ZnP₂ (P41212) has a 2.21 eV band gap.

The accepted value for the band gap of zinc fluoride is 7.0 eV.